Take the energy gap of Hg₃AsSe₄Br to be 2.1 eV. The energy gap in ScBr₃ amounts to around 3.5 eV.